Some typical values of the energy gap are 2.9 eV for VAl(TeO₄)₂, 3.3 eV for Ba₂CdTeO₆, 2.6 eV for Mn₃TeO₆, 0 eV for TiTe₂, 0.27 eV for FeSb₂Te, 0.3 eV for AgBiTe₂, 0.92 eV for FeTe₂, 0.16 eV for Pb0.94Sn0.06Se0.94Te0.06, 4.05 eV for Sr2Ni0.2Zn0.8TeO6 and 1.47 eV for Cu₂ZnSiTe₄.